Li3InP2
Band gap: 1.99 eV

CsCdInTe3
Band gap: 1.78 eV

Ba3In2O6
Band gap: 2.8 eV

Zn4In2S7
Band gap: 2.79 eV

In(OH)3
Band gap: 5.15 eV

In0.75Tl0.25
Band gap: 0 eV